The band gap of BaMo6Se8 is 0 eV, as it is metallic.

CuSe3Br is a semiconductor with a band gap of 2.0 eV.

$E_g$(K4Hf3Se14) = 2.02 eV.

Consider copper antimony diselenide (CuSbSe2), which has a band gap of around 1.1 eV.